Si₂Al₄O₄N₄
Band gap: 5.0 eV

bismuth calcium niobate (CaBi₂Nb₂O₉)
Band gap: 3.46 eV

yttrium orthotantalate
Band gap: 5.1 eV

CuNb₃O₈
Band gap: 1.3 eV

magnesium titanate
Band gap: 3.7 eV

ThTeO
Band gap: 1.45 eV